| Compound | Bandgap (eV) |
|---|---|
| aluminum nitride (AlN) | 6.2 |
| titanium monoaluminide (TiAl) | 0 |
| tristrontium aluminate | 6.3 |
| zinc aluminum selenide (ZnAl2Se4) | 3.5 |
| Co2CrAl | 0 |
| Al10V | 0 |
| V5Al8 | 0 |
| Al(FeB)2 | 0 |
| CdAlInS4 | 3.2 |
| hafnium trialuminide | 0 |